Values from experiment

| composition | heat capacity [J/(mol K)], experimental |
|---|---|
| AgNO3 (Pbca, 298.15 K) | 93.1 |
| Li0.5Ag0.5GaSe2 (I-42d, 295 K) | 96.92 |
| Mn2P (P-62m, 298.15 K) | 73.53 |
| Bi (R-3m, 298.15 K) | 25.5 |
| Na4UO5 (I4/m, polycrystal, 298.15 K) | 220.6 |
| VTe2 (C2/m, 298.15 K) | 74.37 |
| ZnS (F-43m, 300 K) | 47.36 |